Bandgap
- La5Cu6.33O4S7: 2.0 eV
- LaN5Si3: 4.5 eV
- LaCl3: 7.0 eV
- LaScO3: 6.0 eV